Band gap
- Ga1.04In0.96P2: 1.9 eV
- Bi2Ga4O9: 2.75 eV
- GaHf2: 0 eV
- Ga2Se3 (sphalerite): 1.98 eV